compound & method & value [meV/%Bi] \\
\hline
InP (F-43m, zincblende, 300 K): linear reduction of the direct gap per percent Bi on the P site, x from 0.6% to 2.4% & experiment & 56 \\